Cs₄GeP₄Se₁₂ is known to have a bandgap of 2.0 eV.

$E_g$(CsSc(SeO₃)₂) = 5.2 eV.